| Compound | $E_g$ (eV) |
|---|---|
| BaOs₄P₁₂ | 0 |
| Os₂Si₃ | 2.3 |
| IrOsY | 0 |
| B₂OsY | 0 |
| LuOs₃B₂ | 0 |
| OsP₂ | 1.2 |